| Crystal | Band gap (eV) |
|---|---|
| CaLiAu | 0 |
| Li2B4O7 | 10.1 |
| LiInSe2 | 2.86 |
| Cu3LiSn2O6 | 2.2 |
| LiGaS2 | 4.15 |
| Li2RuO3 | 0.11 |